Laboratory data

| compound | band gap [eV], lab-measured |
|---|---|
| Zn0.98Mo0.02O (P63mc, film, Tauc plot from transmission and reflection, 295 K) | 3.29 |
| SmS (Fm-3m, black phase, NaCl-type, electrical resistivity) | 0.09 |